For C₆Li, the band gap is zero. YNiBC is metallic, so its band gap is 0 eV. How wide is the band gap in CuSCN? It's 3.5 eV. It takes around 1.3 eV to lift an electron across the band gap of Cu(NCS)₂.